Reported measurements

- Yb2Ti2O7 (Fd-3m, powder, for Yb): ordered moment (lab-measured) 0.87 μB
- Fe2.904GeTe2 (P63/mmc, for Fe, 60 K): ordered moment (lab-measured) 1.5 μB
- CaFeO3 (Pnma, the larger of two Fe moments, in a spiral model, at 15 K, by neutron diffraction, on a powder, for Fe): ordered moment (lab-measured) 3.5 μB
- MnCoGe (P63/mmc, hexagonal Ni2In-type, for Co): ordered moment (lab-measured) 0.4 μB
- FeNi3 (Pm-3m, reduced to 0 K, for Ni): ordered moment (lab-measured) 0.62 μB
- ErMn6Sn6 (P6/mmm, the larger of two nearly equal moments, at 5 K, by neutron diffraction, on a single crystal, for Mn): ordered moment (lab-measured) 2.3 μB
- Sc(MnSn)6 (P6/mmm, roughly, at 2 K, by neutron diffraction, for Mn): ordered moment (lab-measured) 2.1 μB
- NaNiO2 (C2/m, powder, monoclinic Jahn-Teller distorted layered structure, for Ni): ordered moment (lab-measured) 1 μB
- Ca4FeN4 (Ibca, powder, orthorhombic Ibca, for Fe, 1.5 K): ordered moment (lab-measured) 1.9 μB
- MnCu2SiS4 (Pmn21, powder, for Mn, 2 K): ordered moment (lab-measured) 4.1 μB
- FePSe3 (R-3, powder, for Fe, 15 K): ordered moment (lab-measured) 4.9 μB
- LaPr3(CoP)8 (I4/mmm, for Co, 4 K): ordered moment (lab-measured) 0.87 μB
- Ba5Cr5O14 (P-3m1, 5-layer polytype, powder, for Cr, 5 K): ordered moment (lab-measured) 2.1 μB
- Pr2NiIrO6 (P21/c, powder, monoclinic ordered double perovskite, for Ir, 1.5 K): ordered moment (lab-measured) 0.59 μB
- Fe3Se4 (C2/m, powder, monoclinic Cr3S4 type, for Fe, 4.2 K): ordered moment (lab-measured) 2.3 μB
- Mn(OH)2 (P-3m1, at a low temperature, for Mn): ordered moment (lab-measured) 5 μB
- CeMn2Ge0.4Si1.6 (I4/mmm, for Mn, 6 K): ordered moment (lab-measured) 2.1 μB
- CeMnSi2 (Cmcm, powder, for Mn, 2 K): ordered moment (lab-measured) 2.2 μB
- YFe6Ga6 (I4/mmm, for Fe, 15 K): ordered moment (lab-measured) 1.7 μB
- CaCo2P2 (I4/mmm, by neutron diffraction, on a powder, for Co): ordered moment (lab-measured) 0.32 μB
- SrFe2Se2O (Pmmn, powder, for Fe, 10 K): ordered moment (lab-measured) 3.5 μB
- CuFeS2 (I-42d, powder, chalcopyrite, tetragonal, for Fe): ordered moment (lab-measured) 3.9 μB
- VMoO5 (P4/n, powder, for V, 2 K): ordered moment (lab-measured) 0.41 μB
- MnO (Fm-3m, powder, rhombohedrally distorted rocksalt, antiferromagnetic, for Mn, 7.7 K): ordered moment (lab-measured) 4.5 μB